How wide is the band gap in Rb2Sn2S8? It's about 2.16 eV. SrZnSnSe4 is characterized by a band gap of about 2.14 eV. Ca2Sn possesses a band gap of 0.9 eV. Ca3Rh4Sn13 has no band gap: it is a metal. E_g(Bi12SnO20) = 2.86 eV. The accepted value for the band gap of Cs2Sn2Br3I3 is about 1.56 eV. Sn (white) is metallic, so its band gap is 0 eV. Li2ZnSnS4 is characterized by a band gap of around 2.87 eV. SnS0.4Se1.6 is a semiconductor. Its band gap is about 1.41 eV. Si0.096Ge0.882Sn0.022 (E_g = 0.74 eV) is a semiconductor.